## CsH5S2N2O6 (P212121, 295 K)
Measured results
unit cell: a = 5.239 Å, b = 6.262 Å, c = 24.755 Å, 12.69 Å³ per atom

## Al2Pt (Fm-3m, polycrystal)
Measured results
unit cell: a = 5.927 Å

## BaMgF4 (Cmc21, 150 K)
Measured results
unit cell: a = 4.121 Å, b = 14.488 Å, c = 5.815 Å, 14.47 Å³ per atom

## Fe2Cu3Se6O18 (P21/c, 293 K)
Measured results
unit cell: 13.42 Å³ per atom